SrSn(PO4)2 is a wide-gap material. Its band gap is approximately 3.76 eV.

KB3P2S10's band gap is approximately 3.49 eV.

CaPd2P2 is a metal, with no band gap.

Aluminium phosphide has a band gap of 2.45 eV.